For C8H22N2O20, E_g = 4.01 eV. What is the bandgap of Ti0.95Zr0.05O2? It is around 2.81 eV. It takes 2.92 eV to lift an electron across the bandgap of Na2CaV4O12. What is the bandgap of calcium ferrite? It is 1.9 eV. LaGaS2O is a semiconductor whose bandgap is 3.0 eV. Ca4Al2O6Fe2As2 is a metal, with no bandgap.